The energy gap is 3.06 eV for Ti0.96Cu0.04O2, 3.64 eV for CsNdNb2O7, 3.61 eV for ScV0.4P0.6O4 and 6.0 eV for perchlorate of potash.